Laboratory data

- In2S3 (I41/amd, powder, tetragonal beta, ordered-vacancy defect spinel, in the basal plane, 309 to 704 K): linear thermal expansion coefficient (measured) 11.7 10⁻⁶/K
- Ti3Si0.25Ge0.75C2 (P63/mmc, along c, 298 to 1073 K): linear thermal expansion coefficient (measured) 11.1 10⁻⁶/K